Fe1.4Ga0.6O3 has a band gap of 2.46 eV. What is the band gap of MnFeCoGe? It has none, as it is a metal. Going from CeFe₄P₁₂ to LaFS0.51Se0.49, the band gap rises from 0.13 eV to 2.35 eV. LaF₃ has a band gap of around 9.7 eV. The accepted value for the band gap of NbO₂F is about 3.2 eV. BaTeH₂(OF₂)₂ is known to have a band gap of approximately 5.9 eV. BaSrInO₃F is known to have a band gap of 4.08 eV. E_g(BiOF) = 3.6 eV. The band gap in RbPbCO₃F amounts to approximately 4.1 eV.